| Material | Band gap (eV) |
|---|---|
| Ta3Be2 | 0 |
| RhBe2 | 0 |
| PbBi2Te4 | 0.2 |
| Sr3BiN | 0.89 |
| LiBiO3 | 1.63 |
| BiB2O4F | 4.43 |